The accepted value for the band gap of LiVCuO₄ is 2.15 eV.

Magnesia (MgO)'s band gap is about 7.8 eV.

Going from LaZnAsO to sodium tetratungstate (Na₂W₄O₁₃), the band gap rises from 1.5 eV to 3.1 eV.

The conduction band of thulia lies 5.4 eV above its valence band.

The accepted value for the band gap of SiHO0.14 is around 2.47 eV.